What is the band gap of Pb5Sb8S17? It is 1.5 eV. Tl4SiS4 is a semiconductor with a band gap of 2.2 eV. The conduction band of CuInS1.2Se0.8 lies 1.16 eV above its valence band. ZnCaOS is a wide-gap material. Its band gap is around 3.7 eV. $E_g$(Ag2S (monoclinic)) = 1.0 eV. For KCeSiS4, $E_g$ = 2.68 eV.